Measurements on Hg3(SI)2 (Imma) yield a unit cell of a = 9.799 Å, b = 18.703 Å, c = 9.462 Å. By experiment, one obtains for P2H23C4N3O9 (P-1, 273 K) a unit cell of 7.81 Å³ per atom. Measurements on C10H6O3 (P-1, 155 K) yield a unit cell of 10.50 Å³ per atom. Measurements on RbAgUSe3 (Cmcm, 153 K) yield a unit cell of b = 14.919 Å. Measurements on Nb (Im-3m, body-centred cubic, 300 K) yield a unit cell of a = 3.3 Å. Measurements on MnH2C2O4 (Pna21, 223 K) yield a unit cell of a = 12.896 Å, b = 8.389 Å, c = 11.644 Å, 11.66 Å³ per atom. By experiment, one obtains for Li3AlMo2As2O14 (P-1, 298 K) a unit cell of 11.31 Å³ per atom. Measurements on C6H3Br2O (C2, 90 K) yield a unit cell of 13.63 Å³ per atom. By experiment, one obtains for Sr2H6Ru (Fm-3m) a unit cell of a = 7.6 Å, 12.19 Å³ per atom. By experiment, one obtains for NaTaGeO5 (C2/c) a unit cell of a = 6.834 Å, b = 8.903 Å, c = 7.389 Å. By experiment, one obtains for CoH12C3N2Cl4 (P21/c) a unit cell of 12.36 Å³ per atom. Measurements on HoP (Fm-3m) yield a unit cell of a = 5.626 Å, 22.26 Å³ per atom. Measurements on Ho3SbO3 (C2/m, 293 K) yield a unit cell of a = 13.014 Å, b = 3.822 Å, c = 11.679 Å. Measurements on Mg0.96Ni0.04Ta2O6 (P42/mnm) yield a unit cell of a = 4.719 Å, c = 9.209 Å. By experiment, one obtains for ScC8O5 (P21/c, 298 K) a unit cell of 15.19 Å³ per atom. By experiment, one obtains for KCo2As2 (I4/mmm, powder, ThCr2Si2-type tetragonal, 295 K) a unit cell of a = 3.81 Å, c = 13.563 Å.